For UAl3Ni2, the bandgap is zero. The bandgap of UPd2In is 0 eV, as it is metallic. UPt4Au has no bandgap: it is a metal. What is the bandgap of UBi2? It has none, as it is a metal.